Cu₃ScS₃
Band gap: 1.86 eV

CuNbO₃ (monoclinic)
Band gap: 2.0 eV

Ba₃In₂Cu₂S₂O₅
Band gap: 1.77 eV

CuGaS0.5Se1.5
Band gap: 1.87 eV

Cu₂BaSnS₄
Band gap: 1.95 eV

Cu₂BaSnSe₄
Band gap: 1.72 eV

Cu2.10Zn1.02Ge0.77Si0.20Se4
Band gap: 1.41 eV

Ba(CuSe)₂
Band gap: 1.63 eV

CuIn2Se3.5
Band gap: 1.22 eV

copper germanium sulfide
Band gap: 1.59 eV